Sr3GeOSe4 possesses a band gap of about 3.52 eV. The band gap in ThO2 amounts to around 5.75 eV.